E_g(Sr3AlSb3) = 0.7 eV. UAl3 has a band gap of 0 eV. It is a metal. The band gap is 2.66 eV in K2Ag2SnS4, against 1.8 eV in Ag2CrO4.